Ir₃Si₅Y₂ has no band gap: it is a metal.

Ce₂Re₃Si₅ is metallic, so its band gap is 0 eV.